Zinc iodate exhibits a band gap of about 3.9 eV.

K10Zn4Ge4S17 exhibits a band gap of approximately 3.34 eV.

The band gap in MnZnTe2 amounts to around 2.0 eV.

BaZnBi2 has a band gap of 0 eV. It is a metal.

Zn2BHO4 is an insulator. Its band gap is 5.33 eV.

Zn0.51Mn0.49Ga2Se4 is known to have a band gap of 2.38 eV.